| Material | Band gap (eV) |
|---|---|
| yttrium trihydride | 2.45 |
| C₂₂H₁₄ (P-1) | 1.78 |
| Rb₂HC₃N₃O₃ | 4.96 |
| C₂₆H₁₆ | 1.4 |
| HfGe | 0 |
| AsHfOs | 0 |